Reported measurements

compound	unit cell (measured)
AgH5C4N2 (P21/c, 293 K)	9.79 Å³ per atom
AsS (P21/c)	25.11 Å³ per atom
HoTe (Fm-3m)	a = 6.049 Å, 27.67 Å³ per atom
C16H8F2N2O2 (P21/c, 100 K)	a = 8.249 Å, b = 6.028 Å, c = 12.284 Å
HC5NF4 (Pnma, 100 K)	a = 6.68 Å, b = 7.649 Å, c = 10.213 Å, 11.86 Å³ per atom
CsFeBr4 (Pnma, 299 K)	a = 12.086 Å, b = 7.427 Å, c = 9.819 Å, 36.72 Å³ per atom
TiSe (P63/mmc)	a = 3.566 Å, c = 6.233 Å, 17.16 Å³ per atom
Cs3MgH5 (P4/ncc)	a = 8.424 Å, c = 12.728 Å, 25.09 Å³ per atom
CeCo11Ti (I4/mmm)	a = 8.38 Å, c = 4.724 Å
C22H17N (C2, 133 K)	9.67 Å³ per atom
LiHO (P4/nmm)	a = 3.546 Å, c = 4.334 Å, 9.08 Å³ per atom
LiTeH12N4 (P-1, 123 K)	10.34 Å³ per atom